For SmHfO2N, E_g = 2.85 eV. The band gap of SmNbO4 is 4.95 eV. SmFe4P12 is a metal, with no band gap. For Sm2CuO4, E_g = 1.2 eV.